{"formula": "KRbPdC2 (P-3m1, 295 K)", "source": "measured", "unit cell": "a = 5.228 Å, c = 5.286 Å"}
{"formula": "SnH12C4S2Cl2O2 (P21/c, 297 K)", "source": "measured", "unit cell": "13.26 Å³ per atom"}
{"formula": "TaS2 (P63/mmc, powder)", "source": "measured", "unit cell": "a = 3.315 Å, c = 12.06 Å"}
{"formula": "SrHo2Al2O7 (I4/mmm, powder)", "source": "measured", "unit cell": "a = 3.709 Å, c = 19.45 Å"}
{"formula": "C7H10O4 (C2, 298 K)", "source": "measured", "unit cell": "8.98 Å³ per atom"}
{"formula": "NdInO3 (Pnma, powder)", "source": "measured", "unit cell": "a = 5.897 Å, b = 8.133 Å, c = 5.631 Å"}
{"formula": "C24H10F10Hg (P-1, 293 K)", "source": "measured", "unit cell": "11.86 Å³ per atom"}
{"formula": "C15H16NO (P-1, 293 K)", "source": "measured", "unit cell": "9.14 Å³ per atom"}
{"formula": "Na6S2ClO8F (Fm-3m)", "source": "measured", "unit cell": "a = 10.08 Å, 14.22 Å³ per atom"}
{"formula": "Ce4RuMg (F-43m, powder)", "source": "measured", "unit cell": "a = 14.081 Å"}
{"formula": "CuGaS2 (I-42d)", "source": "measured", "unit cell": "a = 5.347 Å"}
{"formula": "CeNiIn4 (Cmcm)", "source": "measured", "unit cell": "a = 4.459 Å, b = 16.767 Å, c = 7.193 Å"}